Some typical values of the band gap are 2.06 eV for Na8Sn2(Ge2S6)2, 0 eV for CaPd2Ge2, 2.6 eV for Mn0.55Zn0.45GeN2 and 2.96 eV for Sr3Ge2O4Se3.